formula & method & unit cell \\
\hline
Mn0.94Ge0.82Bi2.02Te5 (P-3m1) & experiment & a = 4.28 Å, c = 17.22 Å \\
Li4Ce3Ge4 (Immm, 200 K) & experiment & a = 4.46 Å, b = 6.87 Å, c = 14.82 Å, 20.7 Å³ per atom \\